| Compound | Eg (eV) |
|---|---|
| TaIrSn | 2.4 |
| Sn0.97Ni0.03O2 | 3.76 |
| SnP2S6 | 2.3 |
| ErPd2Sn | 0 |
| Cs2SnI5.28Cl0.72 | 1.38 |
| BaZr0.8Sn0.2O3 | 4.5 |